Table 2. Energy gap of some solids
Material	E_g (eV)
nickel dibromide	3.5
Cs₂Sn₂Br₃I₃	1.56